- Fe (Im-3m): Unscreened Drude plasma frequency of bcc iron in its ordinary ferromagnetic state (spins parallel); the value for that state alone, not a difference between magnetic orders: value (experimental) 3.3 1e4 cm-1